CdFe2O4
Energy gap: 2.3 eV

KCa2Fe4As4F2
Energy gap: 0 eV

Fe0.17ZrSe2
Energy gap: 0.43 eV

NdFeO3
Energy gap: 2.06 eV

Co2FeGa
Energy gap: 0 eV

YFe2Ge2
Energy gap: 0 eV